LaNi9Si4 has a bandgap of 0 eV. It is a metal.

LiNiO2 is a narrow-gap material with a bandgap of 0.4 eV.